Table 3. Band gap of some solids
Material	Eg (eV)
CuGa3S5	2.4
red copper oxide (Cu2O)	2.1
Sr2ZnCu2(SeO)2	2.16
EuErCuSe3	1.79
Sr2Cu(ClO)2	2.0
Ag1.5Cu1.5PS4	2.37